Gap
- Ti0.875V0.125O2: 2.59 eV
- Sr2V2Se3O13: 2.96 eV
- GaV4Se8: 0.17 eV
- LaVO3: 1.1 eV
- YV2Al20: 0 eV
- ScV0.3P0.7O4: 3.94 eV